Values from experiment

C (Fd-3m, doped, diamond) was studied experimentally, and its elastic constant C44 equals 571 GPa.

UO2 (Fm-3m, 300 K) was studied experimentally, and its elastic constant C44 equals 64.1 GPa.

Si(NiO2)2 (Fd-3m, 293 K) was studied experimentally, and its elastic constant C44 equals 106 GPa.

Tb2Ti2O7 (Fd-3m, at room temperature, by resonant ultrasound spectroscopy, on a single crystal) was studied experimentally, and its elastic constant C44 equals 97.2 GPa.

As measured, TiC0.91 (Fm-3m) is found to have an elastic constant C44 of 178.8 GPa.

YVO4 (I41/amd, zircon, 300 K) was studied experimentally, and its elastic constant C44 equals 48.2 GPa.

As measured, CH4N2O (P-421m, 293 K) is found to have an elastic constant C44 of 6.2 GPa.

VSi2 (P6422) was studied experimentally, and its elastic constant C44 equals 135.7 GPa.